The energy gap is 3.3 eV in CdLa₂O₂Se₂, against 2.16 eV in Zn0.1Cd0.9Te0.1S0.9. Ag₂CdGeS₄ is a semiconductor with an energy gap of 2.32 eV. $E_g$(CsCdAuS₂) = 3.06 eV. Li₂CdSnSe₄ is known to have an energy gap of 2.2 eV. Li₂CdGeS₄ is a wide-gap material with an energy gap of 3.15 eV.